With a forbidden gap of 0.49 eV, HfNiSn is a narrow-gap material.

What is the forbidden gap of HfS1.6Se0.4? It is 1.73 eV.